SrPt4Ge12 has no bandgap: it is a metal. NdPt3Si is metallic, so its bandgap is 0 eV. For Al2Pt, the bandgap is zero. For K2PtI6, $E_g$ = 1.36 eV. The bandgap of NiPtSi is 0 eV, as it is metallic. Pt3In2 is metallic, so its bandgap is 0 eV. U2PtC2 is a metal, with no bandgap. Pt is metallic, so its bandgap is 0 eV. SrPt2Sb2 is metallic, so its bandgap is 0 eV. What is the bandgap of CePt4Ge12? It has none, as it is a metal.